Lanthanum pentanickel is a metal, with no band gap. Trinickel silicide has a band gap of 0 eV. It is a metal. CeNiSi2 is metallic, so its band gap is 0 eV. Ce2Ni3Si5 is a metallic conductor, and has no band gap. For U3Ni3Sb4, Eg = 0.27 eV. Ni3Sn has a band gap of 0 eV. It is a metal. It takes 9.0 eV to lift an electron across the band gap of nickelous fluoride (NiF2). For UGa5Ni, the band gap is zero. Nickel antimonide sulfide (NiSbS) has no band gap: it is a metal. The band gap of YbNiSn is 0 eV, as it is metallic.